Yttrium nickel manganite (Y2NiMnO6)'s energy gap is approximately 1.68 eV.

For CsNi2Se2, the energy gap is zero.